Experimental results

| formula | value [% of Ta replaced by Nb (nominal)], lab-measured |
|---|---|
| Ta2Se8I (I422): Nominal Nb content in (Ta1-xNbxSe4)2I at which the charge-density-wave satellite reflections broaden strongly, marking the onset of only short-range charge-density-wave correlation | 1.2 |